- LiNa2(NH2)3 (P42/m, powder): unit cell (experimental) a = 6.28 Å, c = 11.15 Å
- NaMnPO4 (Pnma): unit cell (experimental) a = 10.53 Å, b = 6.32 Å, c = 4.99 Å
- SnBi2Te4 (R-3m, powder): unit cell (experimental) a = 4.4 Å, c = 41.62 Å
- H8C3NCl (P21/c, 293 K): unit cell (experimental) 9.4 Å³ per atom
- C9H8N4 (P21, 100 K): unit cell (experimental) 9.8 Å³ per atom
- Sr3Si2As4 (C2/c): unit cell (experimental) a = 9.21 Å, b = 16.83 Å, c = 7.38 Å
- Cu4O3 (I41/amd): unit cell (experimental) a = 5.84 Å, c = 9.93 Å, 12.1 Å³ per atom
- Ag3PS4 (Pmn21, 296 K): unit cell (experimental) a = 7.64 Å, b = 6.85 Å, c = 6.5 Å